The band gap of Mg2Ge0.6Si0.4 is around 0.75 eV. How wide is the band gap in Li₂BaSiSe₄? It's 2.47 eV. Ca0.999Eu0.001MgSi2O6 possesses a band gap of about 7.9 eV. Mg2Ge0.8Si0.2 ($E_g$ = 0.71 eV) is a semiconductor.